Measured properties

[experimental] CsCo2Se2 (I4/mmm, in an A-type pattern, at 10 K, by neutron diffraction, on a single crystal): magnetic order = antiferromagnetic
[experimental] ZnFe2O4 (F-43m, cubic spinel, breathing pyrochlore, 6 K): magnetic order = antiferromagnetic
[experimental] RbFeCl3 (P63/mmc, hexagonal, face-sharing FeCl6 chains): magnetic order = antiferromagnetic
[experimental] Pu2C3 (I-43d, down to 2 K, by magnetic susceptibility, on a polycrystal): magnetic order = none
[experimental] Ba2ZnReO6 (Fm-3m, with canted moments, at low temperature): magnetic order = ferromagnetic
[experimental] Ge12NdPt4 (Im-3, down to 0.48 K, by magnetic susceptibility, on a polycrystal): magnetic order = antiferromagnetic
[experimental] UAsSe (P4/nmm, at low temperature): magnetic order = ferromagnetic
[experimental] Ho3Cu4Sn4 (Immm, at 1.5 K, by neutron diffraction, on a powder): magnetic order = antiferromagnetic
[experimental] YbBiPt (F-43m, with a propagation vector along [111], at low temperature): magnetic order = antiferromagnetic
[experimental] CoSb (P63/mmc, by magnetic and transport measurements, on single crystals of Co₁.₀₅Sb): magnetic order = none
[experimental] CaIrO3 (Pnma, a Pauli paramagnet): magnetic order = none
[experimental] CaFeO3 (P21/c, in a screw, with neighbouring spins almost parallel, by neutron diffraction, at low temperature): magnetic order = antiferromagnetic
[experimental] SrV2(PO5)2 (Fdd2, down to 0.4 K, from heat capacity in magnetic fields, on a polycrystal): magnetic order = antiferromagnetic
[experimental] SrMnSb2 (Pnma, orthorhombic Pnma, 80 K): magnetic order = antiferromagnetic
[experimental] RbNiCl3 (P63/mmc, at 2 K, by neutron diffraction, on a single crystal): magnetic order = antiferromagnetic
[experimental] CrN (Pnma, orthorhombic antiferromagnetic): magnetic order = antiferromagnetic